For Na2Ti6O13, $E_g$ = 3.5 eV.

Another example is Na2IrO3, with a band gap of 0.42 eV.

Na2Nb4O11 is a wide-gap material. Its band gap is about 3.6 eV.

Na2Ba6Si46 is a metallic conductor, and has no band gap.

Consider NaI, which has a band gap of approximately 5.9 eV.

Hg2Na has no band gap: it is a metal.

Going from Na4SnSe4 to Na6ZnSe4, the band gap rises from 2.17 eV to 3.0 eV.

Li0.2Na0.8AsSe2's band gap is 1.57 eV.

For Na4MgGe2Se6, $E_g$ = 2.53 eV.